The accepted value for the band gap of Si4P4Ru is about 1.9 eV. YbRh2Si2 is a metallic conductor, and has no band gap. Lu2Si2O7 is characterized by a band gap of 7.15 eV. For CaSiN2 (orthorhombic), $E_g$ = 4.16 eV. PrSi is a metal ($E_g$ = 0 eV). Si is a semiconductor. Its band gap is 1.12 eV.